Table 6. Band-gap energy of some solids
Material	Eg (eV)
GaN	3.4
MnGeN2	2.5